| Material | E_g (eV) |
|---|---|
| Ca₂V₂O₇ | 2.67 |
| La₂O₃ | 6.0 |
| Pb₂BO₃Br | 3.33 |
| Sr₂GaNbO₆ | 3.8 |